YbNi4P2 is a metallic conductor, and has no band gap. The band gap of YbIn5Co is 0 eV, as it is metallic. The valence and conduction bands of YbSe are separated by 1.35 eV. Consider YbMnO3, which has a band gap of 1.35 eV. LaYbS3 is known to have a band gap of approximately 1.6 eV. YbFe4Sb12 has no band gap: it is a metal.